CuPd
Band gap: 0 eV

SrPd2Sb2
Band gap: 0 eV

V3Pd
Band gap: 0 eV

BiPdSe
Band gap: 0 eV

PdSe2
Band gap: 0.4 eV

YbPd2Si2
Band gap: 0 eV